| Crystal | $E_g$ (eV) |
|---|---|
| U6Ni | 0 |
| URu4B4 | 0 |
| U | 0 |
| U3Si | 0 |
| Pd2SnU2 | 0 |
| UPt5 | 0 |
| URuGa | 0 |
| UAlRh | 0 |
| UCu2Si2 | 0 |
| AlPtU | 0 |